Experimental results

- Ca4NdB3O10 (Cm, along a): static permittivity (experimental) 9.9